Another example is Ti0.993V0.007O2, with a band gap of 3.18 eV.

The band gap of TiNi2Al is 0 eV, as it is metallic.

Ti0.995V0.005O2 and CsTi0.5W1.5O6 have band gaps of 3.21 and 3.5 eV, respectively.

The valence and conduction bands of Ti0.9688V0.0312O2 are separated by 3.22 eV.

Cs2TiI2Br4 is known to have a band gap of around 1.38 eV.

Eg(Rb1.54Cu0.77Ti7.23O16) = 2.35 eV.

Eg(Li2Ti6O13) = 3.52 eV.

The band gap of Ti3SiC2 is 0 eV, as it is metallic.

Ti0.96Cu0.04O2 has a band gap of 3.06 eV.